LiBa₂GaS₄ is characterized by a band gap of 3.54 eV.

IrS₂ is characterized by a band gap of 0.9 eV.